Band gap
- Ba1.8H2.6I: 3.1 eV
- bismuth sulfide iodide (BiSI): 1.63 eV
- Cs₂PbI₂Cl₂: 3.04 eV
- C₂H₈CdI₂N₄S₂: 3.83 eV
- AuTeI: 0.9 eV
- cesium antimony iodide (Cs₃Sb₂I₉): 2.04 eV